GeAs2's band gap is 1.06 eV. CaKFe4As4 has a band gap of 0 eV. It is a metal. Th3As4 has a 0.43 eV band gap. E_g(AlAs) = 2.16 eV. Another example is GaAs0.6P0.4, with a band gap of 1.91 eV. For Zn3As2, the band gap is 0.93 eV.